What is the band gap of BaAl2O4? It is 5.8 eV. BaLa2Ti3O10 possesses a band gap of approximately 3.33 eV. Another example is BaTa2V2O11, with a band gap of 2.36 eV. The accepted value for the band gap of Ba3In2Cu2Se2O5 is approximately 1.32 eV.